Laboratory data

By experiment, one obtains for CoCu2GeS4 (I-42m) a unit cell of a = 5.3 Å, c = 10.47 Å, 18.4 Å³ per atom. By experiment, one obtains for LaYCo10 (P6/mmm) a unit cell of a = 5.03 Å.